Lu2O3
Band gap: 5.5 eV

Ba3LaNb3O12
Band gap: 4.07 eV

Eu2O3
Band gap: 4.3 eV

Li3VO4
Band gap: 3.87 eV

La2Ti2O7
Band gap: 3.8 eV

CaLa4Ti4O15
Band gap: 3.79 eV

Sr2ZnTeO6
Band gap: 4.14 eV

In2O3
Band gap: 2.8 eV

CdFe2O4
Band gap: 2.3 eV

PbCrO4
Band gap: 2.3 eV